Table 8. Energy gap of some solids
Material	E_g (eV)
Sr2CaMoO6	2.7
Ca3Ti2O7	3.94
Bi2O2(BO2(OH))	2.85
CaTa4O11	4.4
GGG	5.7
mercuric sulfate (HgSO4)	4.13
La3Ga5.5Nb0.5O14	3.95
BaZn(TeO3)Cl2	4.48
Ti0.995V0.005O2	3.21
holmium orthovanadate (HoVO4)	3.79